How wide is the band gap in K6CdTe4? It's 2.51 eV.

AgCd2GaSe4 is known to have a band gap of 1.7 eV.

With a band gap of approximately 2.28 eV, Cd2GaAgS4 is a semiconductor.

The band gap of Zn0.33Cd0.67Se is 1.99 eV.

What is the band gap of Cs4Cd(BiCl6)2? It is 3.2 eV.

Ag2CdGeS4 exhibits a band gap of approximately 2.32 eV.

Mn0.5Cd0.5S has a 2.24 eV band gap.

With a band gap of 2.82 eV, Cd0.45Mg0.55Se is a semiconductor.

The band gap is 3.48 eV in Cd(SbO3)2, against 2.5 eV in Zn0.07Cd0.93S.